With a bandgap of around 3.0 eV, CdSnO₃ is a semiconductor. CaCd₂P₂ is known to have a bandgap of approximately 1.58 eV. Take the bandgap of BaCd₂P₂ to be 1.46 eV. CeCd₃P₃ exhibits a bandgap of 0.75 eV. The bandgap of CsAgCdS₂ is 2.42 eV. CdGa₂O₄ is a wide-gap material. Its bandgap is 3.5 eV. E_g(Cd0.56Mg0.44Se) = 2.7 eV. The accepted value for the bandgap of Sr₂CdTeO₆ is about 3.8 eV. Take the bandgap of Cd(LuS₂)₂ to be about 2.5 eV. Cd₄P₂Cl₃ is characterized by a bandgap of approximately 2.21 eV.